Reported measurements

compound	unit cell (experimental)
SrP2H12CCl2O11 (Pna21, 120 K)	a = 10.521 Å, b = 11.859 Å, c = 10.916 Å, 11.74 Å³ per atom